For Ni3B, the bandgap is zero. ThPt2B2C has no bandgap: it is a metal. Take the bandgap of B12As2 to be 3.47 eV. Pd3B is metallic, so its bandgap is 0 eV.